Some typical values of the bandgap are 0 eV for SrFe2P2 and 2.92 eV for KAg2PS4.